composition	optical gap (measured) [eV]
SrFBiS2 (P4/nmm, at an unstated temperature, by optical absorption, on a powder)	1.07
OsP2 (Pnnm, at 300 K, by optical reflectance, on a polycrystal)	1.2
LiBO2 (P21/c, vacuum-UV transmission cutoff)	7.56
SnO1.985Cl0.015 (P42/mnm, film, UV-vis)	3.97
CuBi2O4 (P4/ncc, the upper end of a range from 1.55 eV, at an unstated temperature, by surface photovoltage spectroscopy, on films in heterojunctions)	1.6
MoSe2 (P63/mmc, monolayer, photoluminescence, 300 K)	1.57
Bi2Se3 (R-3m, few layer, 6 layers, tetradymite-type layered, optical absorption)	0.52
Cs3Bi2Br9 (P-3m1, powder, layered vacancy-ordered perovskite, UV-vis reflectance)	2.46
CsI (Pm-3m, film, 30 nm, UV-Vis absorbance)	5.2
CeKSe4 (P4/nbm, at an unstated temperature, by UV-vis reflectance)	1.54
V2O5 (Pmmn, orthorhombic layered (Pmmn), optical transmission)	2.24
Ni3TeO6 (R3, roughly, the onset of strong interband transitions, at 4.2 and 300 K, from optical transmittance, on a single crystal)	2.6
NaGdS2 (R-3m, at room temperature, from photoluminescence excitation spectra, on an Eu-doped single crystal)	3.76
V2O5 (Pmmn, powder, orthorhombic Pmmn, UV-vis diffuse reflectance, 300 K)	2.11
Mo0.976Nb0.024S2 (P63/mmc, film, 3 layers, spectroscopic ellipsometry)	1.85
Tl6SeI4 (P4/mnc, at an unstated temperature)	1.86
Li3PO4 (Pnma, optical absorption edge at K = 100 cm-1, 293 K)	8.16
Zr2SN2 (P63/mmc, film, 99 nm, ellipsometry)	2.9
Y0.995Eu0.005PO4 (I41/amd, extrapolated onset of VUV luminescence excitation spectrum, 300 K)	7.93
CaAl2S4 (Fddd, at 13 K, by optical absorption, on a single crystal)	4.83
CuBiSeO (P4/nmm, at room temperature, by diffuse reflectance, on a powder)	0.8
LiGaO2 (Pna21, for light polarised along c, the lowest exciton, at an unstated temperature, by photoluminescence excitation)	5.93
RbSc(SeO3)2 (P63mc, UV-vis diffuse reflectance, 298 K)	4.9
Cs2TiCl6 (Fm-3m, film, optical absorption onset)	2.54
PbI2 (P63mc, nanostructure, 4 nm, exciton photoluminescence peak wavelength, 4 K)	2.55
PbBiO2Cl (Cmcm, at an unstated temperature, by diffuse reflectance, on a powder)	2.45
Ba2PbO4 (I4/mmm, from a Tauc plot, at an unstated temperature, by diffuse reflectance, on a powder)	1.45
Se (P21/c, optical transmission, 10 K)	2.39
KSc(SeO3)2 (Pnma, UV-vis diffuse reflectance, 298 K)	5.4
Cs2Hg3S4 (Ibam, roughly, at an unstated temperature)	2.8
Sr5Nb4O15 (P-3c1, at an unstated temperature, from the onset of diffuse reflectance, on a powder)	4.04
Cd0.94Ga0.06O (Fm-3m, film, optical absorption)	2.66